Values from experiment

[experimental] Fe2O3 (R-3c, 298 K): Young's modulus = 228 GPa
[experimental] Al3Ni2 (P-3m1): Young's modulus = 229 GPa
[experimental] Ni3Sn4 (C2/m): Young's modulus = 148 GPa
[experimental] Ti (P63/mmc): Young's modulus = 114.4 GPa
[experimental] TiC0.33N0.58 (Fm-3m, 290 K): Young's modulus = 430 GPa
[experimental] Li0.9Mg0.1 (Im-3m, 298 K): Young's modulus = 15.1 GPa
[experimental] Al4Cu9 (P-43m): Young's modulus = 155 GPa
[experimental] HfZrWC3 (Fm-3m): Young's modulus = 443 GPa
[experimental] Nb1.08Co1.92 (P63/mmc): Young's modulus = 261 GPa
[experimental] Mo0.947Ti0.046C0.006 (Im-3m, 295 K): Young's modulus = 312.1 GPa
[experimental] Zr2SnC (P63/mmc): Young's modulus = 178 GPa
[experimental] Ti2AlN (P63/mmc): Young's modulus = 277 GPa
[experimental] LaNi4.75Al0.25 (P6/mmm, 0 K): Young's modulus = 157.7 GPa
[experimental] HfC (Fm-3m): Young's modulus = 428 GPa
[experimental] Ti0.953Sn0.021Mo0.026 (P63/mmc, hexagonal alpha' martensite, 300 K): Young's modulus = 93 GPa
[experimental] Ho (P63/mmc): Young's modulus = 64.8 GPa
[experimental] TiC0.97 (Fm-3m, 296 K): Young's modulus = 444 GPa
[experimental] Mo2C (Pbcn): Young's modulus = 351 GPa
[experimental] Li2Si2O5 (Ccc2, polycrystal, 295 K): Young's modulus = 122 GPa
[experimental] HoPO4 (I41/amd, polycrystal, 98% dense): Young's modulus = 170 GPa